Experimental results

- CsSn0.56Ge0.44Br3 (Pm-3m, 296 K): unit cell (measured) a = 5.699 Å
- SrEr2O4 (Pnma, powder, CaFe2O4-type orthorhombic, Pnam setting, 15 K): unit cell (measured) a = 10.018 Å, b = 11.852 Å, c = 3.384 Å
- H12C6NO5F3 (P21/c, 293 K): unit cell (measured) 8.71 Å³ per atom
- Tl6SI4 (P4/mnc, 293 K): unit cell (measured) a = 9.176 Å, c = 9.588 Å, 36.69 Å³ per atom
- BH6C6O2F (P21/c, 100 K): unit cell (measured) 9.74 Å³ per atom
- C4H9FeN2O2S (C2/m, 173 K): unit cell (measured) 10.60 Å³ per atom
- Pt1.73Sn2.27Nd (P4/nmm, CaBe2Ge2 type, tetragonal, Pt/Sn mixing on one site, 300 K): unit cell (measured) a = 4.546 Å, c = 10.409 Å
- RbGa2P5O16 (Pc): unit cell (measured) 13.42 Å³ per atom